Table 9. Band gap of some solids
Material	Eg (eV)
(Al0.17Ga0.83)2O3	4.98
UIrGa	0
CdGa2Se4	2.43
ScGa3	0
Ho3GaS6	3.03
Ga2SeTe2	1.27
CaGa2S4	4.2
V3Ga	0
AuGa2	0
Ti3GaO	0